Bandgap
- Tl₃Y: 0 eV
- elemental thallium (Tl): 0 eV
- Tl₂GeSe₃: 1.7 eV
- TlSn₂I₅: 2.14 eV
- TlFeSe₂: 0.68 eV
- Tl₂TeBr₆: 2.06 eV